For RbCuZrSe3, the band gap is 0.95 eV. For copper disulphide (CuS2), the band gap is zero.